CsCuZrS3
Band gap: 1.42 eV

Cu3PS3Se
Band gap: 2.06 eV

K2ZnS2
Band gap: 3.9 eV

GeS0.79Se0.21
Band gap: 1.49 eV